The bandgap of CsH₃(SeO₃)₂ is around 4.77 eV.

CsTi0.5W1.5O6 possesses a bandgap of 3.5 eV.